The valence and conduction bands of iron diselenide are separated by 0.9 eV. The band gap of CsFe2As2 is 0 eV, as it is metallic. With a band gap of approximately 1.94 eV, HoFe0.5Cr0.5O3 is a semiconductor. SrFe2P2 has no band gap: it is a metal. The valence and conduction bands of BaFe1.79Se3 are separated by approximately 0.3 eV. The accepted value for the band gap of CaFeSeO (Pnma) is 1.83 eV.